The valence and conduction bands of RuAsS are separated by around 1.2 eV.

In2FeS3.6Se0.4 ($E_g$ = 1.33 eV) is a semiconductor.